Going from Cs2PtI6 to CsZnErTe3, the band gap rises from 1.3 eV to 2.12 eV. Cs3Bi2I6Cl3 possesses a band gap of 2.07 eV. It takes 2.0 eV to lift an electron across the band gap of CsEuAsS3. The accepted value for the band gap of CsInSn2S6 is about 2.47 eV. The band gap in Cs2TeBr4I2 amounts to approximately 1.73 eV.